Measured properties

compound	value (experimental) [1e-6 1/(K GPa)]
MgCO3 (R-3c, powder): Pressure derivative of the volume thermal expansion coefficient of magnesite at constant temperature, (dα/dP)_T, from P-V-T data up to 8.6 GPa and 1285 K fitted with K0' fixed at 4 (K0 = 103 GPa); negative means that the expansion coefficient falls under compression	-1.81